Take the bandgap of FeP2 to be approximately 0.37 eV.

Tm(FeGe)2 is a metal ($E_g$ = 0 eV).

The bandgap in FeNiSb6 amounts to around 0.16 eV.

Fe3Si is metallic, so its bandgap is 0 eV.

The bandgap of K2FeGe3Se8 is 1.95 eV.

Y2Fe14B has a bandgap of 0 eV. It is a metal.